Zr2Al is a metal, with no band gap.

AgAlSe2 has a band gap of about 2.55 eV.

The conduction band of SrLiAl3N4 lies approximately 4.7 eV above its valence band.

The band gap of Al is 0 eV, as it is metallic.

The band gap of Au2Al is 0 eV, as it is metallic.

For BaAl2B2O7, Eg = 6.19 eV.